| Crystal | E_g (eV) |
|---|---|
| niobium triselenide (NbSe3) | 0 |
| PbSe0.5Te0.5 | 0.3 |
| CsSc(SeO3)2 | 5.2 |
| lead selenohypodiphosphate | 1.88 |
| Ga2Se3 (sphalerite) | 1.98 |
| Hg3Se2Br2 | 2.22 |
| Na2In2GeSe6 | 2.47 |
| Ga2GeSnSe6 | 1.98 |
| Nb2PdSe5 | 0 |
| BiCuSeO | 0.8 |